E_g(LiInSe2) = 2.86 eV. NdSe has a band gap of 0 eV. It is a metal. Nd4Se3O4 is characterized by a band gap of 1.87 eV. How wide is the band gap in ZnCu1.6Ag0.4SnSe4? It's about 0.95 eV.